Band gap
- Nb3Br8: 0.37 eV
- Cs2TeBr6: 2.2 eV
- C16H22Br6F2N2Sn: 2.58 eV
- NiBr2: 3.5 eV